Cu2.10Zn1.02Ge0.77Si0.20Se4
Band gap: 1.41 eV

K₂SiF₆
Band gap: 9.6 eV

Gd₂SiO₅
Band gap: 5.95 eV

CeAu₂Si₂
Band gap: 0 eV